K10Zn4Ge4S17 (E_g = 3.34 eV) is a wide-gap material. Zn5In2S8 has a 2.84 eV band gap. The band gap in Cd0.908Zn0.092Te amounts to about 1.56 eV. Consider SmZnAsO, which has a band gap of 1.9 eV. ZnTm2S4 has a wider band gap (3.6 eV) than Cu2.07Zn1.06Ge0.86Si0.10Se4 (1.36 eV). How wide is the band gap in Cs2ZnGe3S8? It's 3.32 eV. Zinc iodide (ZnI2)'s band gap is approximately 4.75 eV. Another example is Li2ZnSnSe4, with a band gap of 2.0 eV. Bi2ZnOB2O6 is known to have a band gap of about 3.03 eV.